## YB2Ru3 (P6/mmm, powder, 295 K)
Measured results
unit cell: a = 5.471 Å, c = 3.027 Å

## CeAl20Cr2 (Fd-3m, 298 K)
Measured results
unit cell: a = 14.491 Å, 16.54 Å³ per atom

## GaTe (C2/m)
Measured results
unit cell: a = 17.404 Å, b = 4.077 Å, c = 10.456 Å

## C6H9N3O2 (P212121, 5 K)
Measured results
unit cell: a = 5.15 Å, b = 7.19 Å, c = 18.85 Å

## C7HCrF2NO5 (P-1, 128 K)
Measured results
unit cell: 13.96 Å³ per atom

## IrTe2 (C2/m, powder)
Measured results
unit cell: a = 19.945 Å, b = 3.996 Å, c = 5.313 Å

## CePO4 (P21/c)
Measured results
unit cell: 12.34 Å³ per atom

## BaAg2Hg2O4 (P4/nbm)
Measured results
unit cell: a = 6.786 Å, c = 7.08 Å, 18.11 Å³ per atom